Table 8. Forbidden gap of some solids
Material	$E_g$ (eV)
Ce2PdIn8	0
InMg3	0
InCuSnS4	1.52
CdIn2Se4 (α)	1.51